Measured properties

In the laboratory, BiIO4 (Pca21, nanostructure, UV-vis diffuse reflectance) shows a band gap of 3.3 eV. According to lab measurements, GaN (P63mc, film, wurtzite, optical absorption) has a band gap of 3.4 eV.